SnMo6Se8 is metallic, so its energy gap is 0 eV. Li2MnSn3S8 ($E_g$ = 1.28 eV) is a semiconductor. What is the energy gap of Li2HgSnSe4? It is 1.93 eV. CdSnSCl2 exhibits an energy gap of 2.87 eV.